Measured properties

formula & method & value [1e-5 1/K] \\
\hline
SiO2 (P41212, along a, 273 K): Linear thermal expansion coefficient along a of α-quartz (P3221) at 0 °C, from a polynomial fit to published measurements (positive = expands on heating). It is lower than the 20.1e-6 1/K along a that the same review fits for α-cristobalite (P41212) over 300-550 K & experiment & 1.354 \\
CsCl (Pm-3m, 843 to 863 K): Mean linear thermal expansion coefficient of CsCl after it changes to the rocksalt (NaCl-type) structure, between 570 and 590 degC (error about 10%). It is lower than that of the CsCl-type phase just below the transition (6.6e-5 /K); the CsCl-type phase has 4.78e-5 /K between 50 and 150 degC & experiment & 5.1 \\